MnU6 is a metallic conductor, and has no band gap. The band gap in MnCr2O4 amounts to 2.5 eV. The band gap in MnGa2Se4 amounts to 2.5 eV. The accepted value for the band gap of HoMnO3 is 1.35 eV.